Values from experiment

Measurements on UCoAl (P-62m, hexagonal, 2 K) yield an elastic constant C33 of 206 GPa.
Measurements on LiTaO3 (R3c, 296 K) yield an elastic constant C33 of 276.1 GPa.
By experiment, one obtains for Hf (P63/mmc) an elastic constant C33 of 197 GPa.
Measurements on Mg (P63/mmc, at room temperature, on a single crystal) yield an elastic constant C33 of 61.4 GPa.
Measurements on Al2Si(O2F)2 (Pnma) yield an elastic constant C33 of 278.8 GPa.
By experiment, one obtains for Ca(HO)2 (P-3m1) an elastic constant C33 of 33.6 GPa.
By experiment, one obtains for BeO (P63mc) an elastic constant C33 of 490 GPa.
By experiment, one obtains for YNi2B2C (I4/mmm, 77 K) an elastic constant C33 of 256.1 GPa.
By experiment, one obtains for Zr0.88Ce0.12O2 (P42/nmc) an elastic constant C33 of 264 GPa.
Measurements on Mn3.019Sn0.981 (P63/mmc, 300 K) yield an elastic constant C33 of 165.3 GPa.
Measurements on AlN (P63mc, 300 K) yield an elastic constant C33 of 388.5 GPa.